compound & method & value [cm-1 per unit x] \\
\hline
Mg2Si (Fm-3m, polycrystal): Slope of the F1u longitudinal optical (LO) phonon frequency with Sn fraction x in Mg2Si1-xSnx at room temperature, from a linear fit over x = 0 to 1 (348 cm-1 at x = 0); negative means the mode softens as Sn replaces Si & experiment & -106 \\